For BaNbO₂N, the band gap is 1.7 eV. The band gap of NaSnAsS₄ is 2.17 eV. The band gap of Na₂In₂GeS₆ is 3.17 eV. For Na₂Ga₂SnS₆, the band gap is approximately 2.29 eV. NaHfCuS₃ has a wider band gap (1.5 eV) than NaHfCuSe₃ (1.3 eV).